Measured properties

FeHO2 (Cmc21, against α-iron, at 294 K, by Mössbauer spectroscopy, on a powder, for Fe) was studied experimentally, and its isomer shift equals 0.37 mm/s.